Experimental results

UGa5Ir (P4/mmm) | experimental | magnetic order none
MgSnTb (I4/mmm, in an incommensurate modulated pattern, by neutron diffraction, on a powder) | experimental | magnetic order antiferromagnetic
Pr3RuO7 (Cmcm, at 2 K, by magnetometry, on a single crystal) | experimental | magnetic order antiferromagnetic
Sr2Mn3As2O2 (I4/mmm, in a G-type pattern in the Mn₂As₂ layers, at 4 K, by neutron diffraction) | experimental | magnetic order antiferromagnetic
FeV2O4 (I41/amd, at 4 K, by neutron diffraction, on a powder) | experimental | magnetic order ferrimagnetic
Ta2CrO6 (P21/c, at 6 K, by neutron diffraction, on a powder) | experimental | magnetic order antiferromagnetic
SrYb2O4 (Pnma, in a commensurate, noncollinear pattern, by neutron scattering, on a single crystal, at low temperature) | experimental | magnetic order antiferromagnetic
CeSnPd (P-62m, in a phase made at high pressure, by magnetisation and specific heat, at low temperature) | experimental | magnetic order antiferromagnetic
GaHoPt (Pnma, at 1.5 K, by neutron diffraction) | experimental | magnetic order antiferromagnetic
HO2Tb (P21/m, in a noncollinear pattern, at 4.2 K, by neutron diffraction, on a powder) | experimental | magnetic order antiferromagnetic
Zn11Ni2 (I-43m, down to 0.35 K, from the specific heat) | experimental | magnetic order none
MnPt (P4/mmm, with collinear moments) | experimental | magnetic order antiferromagnetic
HgCr2O4 (Fd-3m, in an orthorhombically distorted phase, by neutron diffraction, on a polycrystal, at low temperature) | experimental | magnetic order antiferromagnetic
CaCo2As2 (I4/mmm, collapsed tetragonal ThCr2Si2-type) | experimental | magnetic order antiferromagnetic
Ba5Cr5O14 (P-3m1, with ferromagnetic layers antiparallel to their neighbours, at 5 K, by neutron diffraction, on a powder) | experimental | magnetic order antiferromagnetic
UIr (P21, at low temperature) | experimental | magnetic order ferromagnetic
TlFe3Te3 (P63/m, down to 2 K, by magnetometry, on a single crystal) | experimental | magnetic order ferromagnetic
La2NaOsO6 (P21/c, with its spins frozen in short-range order, by neutron scattering and μSR) | experimental | magnetic order none
SmN (Fm-3m, with spin and orbital moments that nearly cancel, by SQUID magnetometry, on a film, at low temperature) | experimental | magnetic order ferromagnetic
YMnO3 (P63cm, hexagonal) | experimental | magnetic order antiferromagnetic
CaFeO3 (Pnma, in an incommensurate pattern, at 15 K, by neutron diffraction, on a powder) | experimental | magnetic order antiferromagnetic
U3Fe2Ge7 (Cmmm, at 2 K, by magnetisation measurements, on a single crystal) | experimental | magnetic order ferromagnetic
CrI2 (Cmc21, powder, orthorhombic layered, 8 K) | experimental | magnetic order antiferromagnetic
CePd2Si2 (I4/mmm, tetragonal ThCr2Si2 type) | experimental | magnetic order antiferromagnetic